What is the gap of K₇TaAs₄? It is 1.8 eV. The gap in KBr amounts to about 7.4 eV. K₂HgSnSe₄ is a semiconductor with a gap of 2.01 eV. The accepted value for the gap of KZn₂BO₃Br₂ is 5.93 eV. K₂EuGeSe₅ ($E_g$ = 1.84 eV) is a semiconductor. $E_g$(K₂SbF₂Cl₃) = 4.01 eV. For KNb₃O₈, the gap is approximately 3.7 eV. Going from KInSn₂S₆ to KH₃(SeO₃)₂, the gap rises from 2.17 eV to 4.88 eV. KP₁₅ is known to have a gap of about 1.8 eV.